Pb2.2Sn0.8O4 possesses a band gap of approximately 2.5 eV. With a band gap of around 0.64 eV, SnSe0.7Te0.3 is a semiconductor. K₃Rb₃Zn₄Sn₃Se₁₃ has a wider band gap (2.6 eV) than CuCrSnSe₄ (0.5 eV).